Some typical values of the energy gap are 1.39 eV for ReSeS, 2.77 eV for Sr₂CoGe₂S₆O, 1.3 eV for Cu(NCS)₂, 5.5 eV for BeS, 0 eV for NbS₂ and 2.8 eV for Sc₂S₃.